Band gap
- Dy2Mo2O7: 0.17 eV
- LaOMnAs: 1.07 eV
- Ag2O: 1.2 eV
- BeO: 10.6 eV
- Pr2Ru2O7: 0.25 eV
- Ag2SeO3: 3.72 eV